Band gap
- Pb3Zr5: 0 eV
- PbTb2Te4: 0.49 eV
- Pb3MgNb2O9: 3.41 eV
- TlPbI3: 2.3 eV
- Ag7PbP3S12: 2.09 eV
- Pb2.2Sn0.8O4: 2.5 eV